Some typical values of the forbidden gap are 0.93 eV for Cu2Sn3S7, 2.11 eV for KSnAsS5, 1.0 eV for Cu3AsS3, 2.1 eV for BaPrCuS3, 1.5 eV for nickel thiogallate and 2.55 eV for gadolinium sesquisulfide (Gd2S3).